Experimental results

When CdO (Fm-3m) is measured, the unit cell is a = 4.699 Å, 12.97 Å³ per atom.
Researchers measured GdC6O7N10H14Cl (P-1, 291 K) and found that its unit cell is 10.39 Å³ per atom.
Researchers measured C9H5F3MoO3 (P1, 123 K) and found that its unit cell is 12.06 Å³ per atom.
Researchers measured C10H6Cl4CuI2N2 (C2/c, 170 K) and found that its unit cell is a = 8.368 Å, b = 13.106 Å, c = 14.7 Å.
Researchers measured Sr2CoWO6 (P21/c) and found that its unit cell is 12.39 Å³ per atom.
When KLiMoH2O5 (Pbca, 293 K) is measured, the unit cell is a = 7.742 Å, b = 12.845 Å, c = 10.606 Å, 13.18 Å³ per atom.
Researchers measured La5Al4Br4 (I4/mcm) and found that its unit cell is a = 8.292 Å, c = 20.122 Å, 26.61 Å³ per atom.
When Sr3TaGa3(SiO7)2 (P321) is measured, the unit cell is a = 8.293 Å, c = 5.077 Å.
When La0.95Ce0.05Br0.75I2.25 (Cmcm, 295 K) is measured, the unit cell is a = 4.372 Å, b = 13.832 Å, c = 9.904 Å.
Researchers measured NaNb3Te4O16 (P21/m) and found that its unit cell is 14.08 Å³ per atom.
When Sb2S3 (Pnma) is measured, the unit cell is a = 11.284 Å, b = 3.822 Å, c = 11.203 Å, 24.16 Å³ per atom.
When C3H6Cl6Si3 (P-1, 293 K) is measured, the unit cell is a = 6.269 Å, b = 8.241 Å, c = 12.869 Å.